Measured properties

Task: give the experimental result for Cu8GeSe6 (P63cm).
Answer: formation enthalpy -321.4 kJ/mol

Q: What formation enthalpy has been measured for SnPt (P63/mmc, give or take 0.022, at 298 K, by direct calorimetry)?
A: -117 kJ/mol.

Q: What formation enthalpy has been measured for Sb2Se3 (Pnma, powder, 298.15 K)?
A: -127.9 kJ/mol.

Q: What formation enthalpy has been measured for Sb2O5 (C2/c, 298 K)?
A: -971.9 kJ/mol.

Q: What formation enthalpy has been measured for NdClO (P4/nmm, powder, 298 K)?
A: -1010 kJ/mol.

Task: give the experimental result for GaRu (Pm-3m, powder).
Answer: formation enthalpy -70.8 kJ/mol

Q: What formation enthalpy has been measured for BaMoO3 (Pm-3m, powder, cubic perovskite, 298.15 K)?
A: -1228 kJ/mol.

Q: What formation enthalpy has been measured for MgB4 (Pnma)?
A: -73.67 kJ/mol.

Q: What formation enthalpy has been measured for C11H8O2 (P21/c, 298.15 K)?
A: -346.1 kJ/mol.

Q: What formation enthalpy has been measured for Ti5Si4 (P41212)?
A: -707 kJ/mol.

Q: What formation enthalpy has been measured for CrB2 (P6/mmm, at 298 K, by solute-solvent drop calorimetry)?
A: -119 kJ/mol.

Q: What formation enthalpy has been measured for La2O3 (P-3m1, 298 K)?
A: -1790 kJ/mol.

Task: give the experimental result for Na2MoO4 (Fd-3m, 298.15 K).
Answer: formation enthalpy -1468 kJ/mol

Task: give the experimental result for LiFeO2 (Fm-3m).
Answer: formation enthalpy -750.7 kJ/mol

Task: give the experimental result for TmClO (R-3m, powder, 298 K).
Answer: formation enthalpy -994.6 kJ/mol

Q: What formation enthalpy has been measured for Ge4Bi2Te7 (R3m, powder, 298 K)?
A: -320.3 kJ/mol.

Task: give the experimental result for ScSb (Fm-3m, 298 K).
Answer: formation enthalpy -224 kJ/mol

Task: give the experimental result for Ni2MnSn (Fm-3m, 298 K).
Answer: formation enthalpy -118.8 kJ/mol

Task: give the experimental result for BaSiO3 (P212121, 298 K).
Answer: formation enthalpy -1628 kJ/mol

Task: give the experimental result for TbN (Fm-3m, powder, 298 K).
Answer: formation enthalpy -350 kJ/mol

Q: What formation enthalpy has been measured for NaPrF4 (P-6, 298 K)?
A: -2290 kJ/mol.

Q: What formation enthalpy has been measured for YClO (P4/nmm, powder, 298 K)?
A: -1005 kJ/mol.

Q: What formation enthalpy has been measured for KCdCl3 (Pnma, 298 K)?
A: -844.7 kJ/mol.

Q: What formation enthalpy has been measured for MnO2 (P42/mnm, 298 K)?
A: -520 kJ/mol.

Q: What formation enthalpy has been measured for BaSeO4 (Pnma, 298.15 K)?
A: -1144 kJ/mol.

Task: give the experimental result for KO2 (I4/mmm, 298.15 K).
Answer: formation enthalpy -284.9 kJ/mol

Q: What formation enthalpy has been measured for Ni2MnGa (Fm-3m, 298 K)?
A: -119.2 kJ/mol.

Q: What formation enthalpy has been measured for MnAs (P63/mmc, powder)?
A: -59.9 kJ/mol.

Task: give the experimental result for IrGa (Pm-3m, give or take 0.019, by direct synthesis calorimetry).
Answer: formation enthalpy -86.6 kJ/mol

Task: give the experimental result for C4H9NO3 (P212121).
Answer: formation enthalpy -776.3 kJ/mol

Q: What formation enthalpy has been measured for K2SiF6 (Fm-3m, 298.15 K)?
A: -2956 kJ/mol.

Task: give the experimental result for NaSb (P21/c, 298.15 K).
Answer: formation enthalpy -62.75 kJ/mol